Table 6. Band gap of some solids
Material	E_g (eV)
copper(II) tantalate	2.4
Cu2.05Mn0.98Sn0.99Se4	1.21
CuGa0.95In0.05Se2	1.65
Cu₃Pt	0